Values from experiment

formula & method & band gap [eV] \\
\hline
Bi2S3 (Pnma, orthorhombic) & experiment & 1.3 \\
Al0.3Ga0.7As (F-43m, zinc blende alloy, photoluminescence) & experiment & 1.81 \\
AlCuSe2 (I-42d, photoreflectance A exciton, 77 K) & experiment & 2.74 \\
Cu2CdSnS4 (I-42m, film, external quantum efficiency onset of a solar cell) & experiment & 1.39 \\
InS (Pnnm, orthorhombic, optical absorption (earlier work), 10 K) & experiment & 2.11 \\
GaN (F-43m, film, spectroscopic ellipsometry) & experiment & 3.2 \\
Co0.6Zn0.4Fe2O4 (Fd-3m, diffuse reflectance) & experiment & 1.32 \\
La3Se4Cl (Pnma, optical absorption edge) & experiment & 1.75 \\